For CoIn8Y2, the band gap is zero.

Ga0.5In0.5As has a band gap of approximately 0.72 eV.

$E_g$(Ba2BiInS5) = 1.55 eV.

The conduction band of Ba3Sc1.5In0.5O5Cu2S2 lies 2.8 eV above its valence band.

Going from AgInS2 (chalcopyrite) to Ba3In2O6, the band gap rises from 1.9 eV to 2.8 eV.

With a band gap of 4.2 eV, Sr2InSbO6 is a wide-gap material.

EuAuIn is a metallic conductor, and has no band gap.

Ce2RhIn8 has a band gap of 0 eV. It is a metal.

Take the band gap of Zn3GaInS6 to be 3.26 eV.